BaSr₂Sc₂Cu₂S₂O₅
Band gap: 3.21 eV

Sc(IO₃)₃
Band gap: 4.52 eV